{"formula": "KHg2 (Imma)", "source": "measured", "melting point [K]": 543}